Sr0.95Ti0.995Cu0.005O3 has a 3.3 eV band gap. With a band gap of 1.87 eV, CuAlGaO₄ is a semiconductor. How wide is the band gap in NdCuTeO? It's 2.26 eV. Cu₂MgSiS₄ is a wide-gap material whose band gap is 3.2 eV. The accepted value for the band gap of Hf₃Fe(CuS₄)₂ is 0.22 eV. Consider CuFeO₂, which has a band gap of 1.5 eV. Rb₂Gd₄Cu₄S₉ is known to have a band gap of 1.94 eV. Another example is CuNbN₂, with a band gap of 1.3 eV. La5Cu6.33O4S7 has a wider band gap (2.0 eV) than CuBiS₂ (1.65 eV).